| Crystal | Band-gap energy (eV) |
|---|---|
| Cd(LuS₂)₂ | 2.5 |
| Ce(AgGe)₂ | 0 |
| CeTmS₃ | 1.3 |
| CeMg₂Cu₉ | 0 |
| Ce₃Sb₄Au₃ | 0.07 |
| Ce₂RhIn₈ | 0 |
| CeGa₂ | 0 |
| Ce₃Sn | 0 |
| CeYbS₃ | 1.3 |
| CeSbSe₂O | 0.6 |